Experimental results

- C2H5O4N8 (P-1, 173 K): unit cell (lab-measured) 9.64 Å³ per atom
- SrAu3In3 (Pmmn): unit cell (lab-measured) a = 4.553 Å